composition & method & unit cell \\
\hline
Ho2Au (Pnma) & experiment & a = 7.03 Å, b = 4.89 Å, c = 8.85 Å, 25.3 Å³ per atom \\
C7H8MnN4O3 (P-1, 293 K) & experiment & 9.9 Å³ per atom \\
Ba2CaPd3O6 (Fmmm) & experiment & a = 8.72 Å, b = 11.47 Å, c = 14.93 Å, 15.6 Å³ per atom \\
PtGa (P213, chiral cubic, FeSi-type, 300 K) & experiment & a = 4.91 Å \\